Band gap
- RuSb: 0 eV
- RuSb₂Te: 1.2 eV
- ScRuSi: 0 eV
- URuAl: 0 eV
- RuS1.92: 1.29 eV
- Y₃Ru₄Ge₁₃: 0 eV
- CuIr₂S₄: 0.15 eV
- Sr₂CoGe₂S₆O: 2.77 eV
- Cd(LuS₂)₂: 2.5 eV
- Ba3In2O5Cu2S1.5Se0.5: 1.65 eV